Table 9. Bandgap of some solids
Material	E_g (eV)
LiCdP	1.3
TlDyP2Se6	2.03